Laboratory data

KBO2 (R-3c) was studied experimentally, and its melting point equals 1220 K.
As measured, CH5NO2 (Pc) is found to have a melting point of 389 K.
BaClI (Pnma) was studied experimentally, and its melting point equals 1088 K.
PbS (Fm-3m) was studied experimentally, and its melting point equals 1386 K.
As measured, K (Im-3m) is found to have a melting point of 337 K.
As measured, Mg3(PO4)2 (P21/c) is found to have a melting point of 1630 K.
SeS2(NO)2 (C2/c) was studied experimentally, and its melting point equals 395 K.
Ho2O3 (P63/mmc) was studied experimentally, and its melting point equals 2692 K.